Reported measurements

formula	value (measured) [K]
V2CoO4 (Fd-3m): Ferrimagnetic ordering temperature of Co1.21V1.79O4, which is CoV2O4 with 0.21 Co-on-V antisites per formula unit (about 150 K is quoted for nominal CoV2O4)	165
Ti2CuS4 (Fd-3m): Ferromagnetic Curie temperature of spinel CuCr1.5Ti0.5S4 (75% of the Ti in CuTi2S4 replaced by Cr)	233